The bandgap is 2.7 eV for zinc disulfide, 2.28 eV for Cd2GaAgS4, 1.48 eV for Pb9Sb22S42, 1.2 eV for OsSbS, 3.26 eV for Li2CdSnS4, 1.81 eV for TlBiP2S6, 1.88 eV for Ba4Hf1.056Zr2.944S12, 2.41 eV for Li2PbGeS4, 1.59 eV for copper germanium sulphide and 2.6 eV for sulphur.